Table 6. Energy gap of some solids
Material	E_g (eV)
TaS3	0.14
Cs2CdGe3S8	3.38
CsCuZrS3	1.42
PdPS	1.4
Tl3VS4	1.8
PbTe0.55Se0.35S0.1	0.32
MnNb3S6	0
LaSO	2.56
CsBiGeS4	2.28
LaFS0.25Se0.75	2.28